For CsHgYSe₃, the band gap is 2.54 eV.

Another example is Hg₃Te₂Cl₂, with a band gap of around 2.63 eV.